AgTe₄Au has no forbidden gap: it is a metal.

K₂Ag₂SnSe₄ is a semiconductor whose forbidden gap is approximately 1.8 eV.

Eg(AgFeSe₂) = 0.23 eV.

ZnAg is metallic, so its forbidden gap is 0 eV.

It takes 1.6 eV to lift an electron across the forbidden gap of Ag₅SbS₄.

TaAgSe₂O₇'s forbidden gap is approximately 3.55 eV.